Band gap
- Li4WO5: 4.0 eV
- Na2IrO3: 0.42 eV
- Ba2Ca(BO2)6: 6.97 eV
- Cs2WO1.3Cl4.7: 1.35 eV
- Lu0.5Er0.5VO4: 3.68 eV
- Bi2Ti4O11: 3.24 eV
- La4Se3O4: 1.89 eV
- La2Co2Se2O3: 1.4 eV
- SmInO3: 4.12 eV
- K2Ti6O13: 3.5 eV